The band gap of Cu2BaGeSe4 is 1.88 eV. GdCrO3 possesses a band gap of around 3.21 eV.